OsTi is a metallic conductor, and has no band gap. Take the band gap of OsSi2 to be 1.4 eV. Os2Sc is a metallic conductor, and has no band gap. The band gap of NaOsO3 is 0.1 eV. Os2Lu is metallic, so its band gap is 0 eV. With a band gap of around 1.2 eV, OsP2 is a semiconductor.